| Crystal | $E_g$ (eV) |
|---|---|
| LaN₅Si₃ | 4.5 |
| BaMg₃SiN₄ | 4.0 |
| lithium magnesium nitride | 3.3 |
| C₁₈H₄₂Bi₂I₉N₃ | 2.02 |
| C₁₈H₁₄N₂O₂S₂ | 2.46 |
| Na₃C₃N₃O₃ | 5.06 |